CsLa2Ti2NbO10 is known to have an energy gap of approximately 3.85 eV. Cs4PbI6 is a wide-gap material whose energy gap is 3.38 eV. Cs2Sn2IBr5 is a semiconductor. Its energy gap is around 1.71 eV. The energy gap of Cs2HgSn3S8 is approximately 2.72 eV.